What is the bandgap of DyBi? It has none, as it is a metal.

With a bandgap of 2.79 eV, LaBi2ClO4 is a semiconductor.

Bi3Sr is a metal, with no bandgap.

What is the bandgap of Bi2Te3? It is around 0.15 eV.

Bi2Sn2O7 has a bandgap of around 2.75 eV.

How wide is the bandgap in SrBi2O6? It's around 1.93 eV.